Laboratory data

formula	thermal conductivity (lab-measured) [W/(m K)]
Hf3Co(CuS4)2 (Fd-3m, 298 K)	0.79
SiO2 (P3121, along c, 295 K)	10.5
MnPSe3 (R-3, in the basal plane, 295 K)	7
Gd2Hf2O7 (Fd-3m, polycrystal, 295 K)	1.8
TaAlRu2 (Fm-3m, polycrystal, 295 K)	6.7
CrSi2 (P6222, polycrystal, 94% dense, subtracted, 300 K)	11.7
SnPS3 (Pc, along a, 300 K)	0.58
Mg2Si (Fm-3m, 300 K)	8.2
CrN (Fm-3m, polycrystal, 300 K)	1.76
CdTe (F-43m, 295 K)	8
Ge (Fd-3m, film, 295 K)	56
NaCoO2 (R-3m, in the basal plane, 300 K)	37
CuSbS2 (Pnma, 300 K)	1.5
YbMn2Sb2 (P-3m1, subtracted, 295 K)	2.71
LaAlO3 (R-3c, 295 K)	9
ZnS (F-43m, 300 K)	27
SiO2 (P3221, in the basal plane, at room temperature, by beam-offset frequency-domain thermoreflectance, on a single crystal)	6.2
Sc0.15Y0.4Er0.5Yb0.5Lu0.45Si2O7 (C2/m, 295 K)	2.5
YbMg2Bi2 (P-3m1, polycrystal, 95% dense, subtracted, 295 K)	2.8
C (Fd-3m, 295 K)	2400
Pb0.8Sn0.2Te0.3Se0.7 (Fm-3m, subtracted, 295 K)	0.69
BaTiS3 (P63mc, in the basal plane, 295 K)	0.39
BaTiS3 (P63cm, along c, 295 K)	1.69
GeO2 (P42/mnm, film, 1100 nm, along c, 300 K)	52.9
Bi2Te2Se (R-3m, film, in the basal plane, 300 K)	1
Pb0.6Sn0.4Te0.6Se0.4 (Fm-3m, subtracted, 295 K)	0.46
Al0.7Ga0.3N (P63mc, 6-layer polytype, 1000 nm, 295 K)	9.7
Ag0.9InZn0.1Se2 (I-42d, subtracted, 295 K)	0.38
NdGaO3 (Pnma, 295 K)	5.9
Pb0.6Sn0.4Te0.3Se0.7 (Fm-3m, subtracted, 295 K)	0.52
PbS (Fm-3m, polycrystal, subtracted, 295 K)	2.24
GdVO4 (I41/amd, along c, 300 K)	12.3